Values from experiment

| compound | unit cell, experimental |
|---|---|
| Ni2Te3O8 (C2/c, powder) | a = 12.385 Å |
| Co0.8Zn0.2Fe2O4 (Fd-3m, 295 K) | a = 8.399 Å |
| GdNiSn (Pnma, powder) | a = 7.199 Å, b = 4.464 Å, c = 7.677 Å |
| C11H2Co2O9 (P-1, 120 K) | 14.05 Å³ per atom |
| Y2Rh3Ga (R-3m, polycrystal) | a = 5.571 Å |
| K2Zn3Se4 (P2/c, 296 K) | a = 7.459 Å, b = 5.896 Å, c = 11.364 Å |
| RbC2N3 (Pbcm, powder) | a = 8.561 Å, b = 6.617 Å, c = 7.651 Å |
| Ni(AsO3)2 (P-31m, powder) | a = 4.758 Å, c = 4.435 Å |
| BaLi2Ge (Pmmn) | a = 4.714 Å, b = 6.766 Å |
| AuO2F6 (P-1) | 13.06 Å³ per atom |
| NaCN (Pmmn) | b = 5.45 Å |
| Al2SiO5 (Pnnm) | a = 7.76 Å, b = 7.9 Å, c = 5.56 Å, 10.65 Å³ per atom |
| C6H5O2N3 (P212121, 296 K) | a = 4.021 Å, b = 6.912 Å, c = 23.1 Å, 10.03 Å³ per atom |
| Cs2Mo2O7 (P21/c, 293 K) | 19.39 Å³ per atom |
| U(Al2Fe)4 (I4/mmm, 295 K) | a = 8.736 Å, c = 5.03 Å |
| Na5GaO4 (Pbca) | a = 5.95 Å, b = 18.064 Å, c = 10.263 Å, 13.79 Å³ per atom |
| LaMnSbO (P4/nmm, ZrCuSiAs type, tetragonal, 300 K) | a = 4.239 Å, c = 9.555 Å |
| GdSnPt2 (P63/mmc) | a = 4.531 Å, c = 9.065 Å, 20.15 Å³ per atom |
| Ca0.5Sr0.5MoO4 (I41/a, nanostructure) | a = 5.327 Å |
| LaCdPO (P4/nmm) | a = 4.172 Å |
| C2H5N5 (P31, 294 K) | a = 7.305 Å, c = 6.9 Å, 8.86 Å³ per atom |
| FeWO4 (P2/c) | 11.31 Å³ per atom |
| Al2SiO5 (P-1) | a = 7.126 Å, b = 7.852 Å, c = 5.572 Å |
| KCeP2S6 (P21/c) | a = 11.968 Å, b = 7.473 Å, c = 11.337 Å |
| Ba2CuP6O18 (P21/c) | 13.60 Å³ per atom |
| KCeSiS4 (P21/m) | 25.07 Å³ per atom |
| DyH6C6SNO8 (P21/c, 293 K) | 11.22 Å³ per atom |
| CsMnC3S3N3 (P21/c, 50 K) | 21.68 Å³ per atom |
| BaPd5 (P6/mmm) | a = 5.49 Å, c = 4.34 Å |
| Sm3FeGaS7 (P63, powder) | a = 9.747 Å |
| Sr0.985Ba0.007VO2.91 (Pm-3m, 293 K) | a = 3.844 Å |
| C22H12S2 (P1, 93 K) | a = 6.185 Å, b = 7.534 Å, c = 16.2 Å |